CdGaInS4 possesses a forbidden gap of 2.58 eV. How wide is the forbidden gap in Ga1.8In0.2O3? It's 4.36 eV. The forbidden gap in zinc gallium telluride amounts to about 1.35 eV. With a forbidden gap of approximately 2.06 eV, Y4GaSbS9 is a semiconductor. Gallium monophosphide has a 2.26 eV forbidden gap. The accepted value for the forbidden gap of In0.93Ga0.07As is around 0.48 eV. The conduction band of YGG lies 6.6 eV above its valence band. The conduction band of silver gallium selenide lies approximately 1.8 eV above its valence band. The valence and conduction bands of ZnGeGaN3 are separated by about 3.03 eV. The conduction band of Cs2Ga2S5 lies 2.91 eV above its valence band.